Hg3S2Cl2 has a 2.56 eV band gap.

Take the band gap of KSbS2 to be approximately 1.67 eV.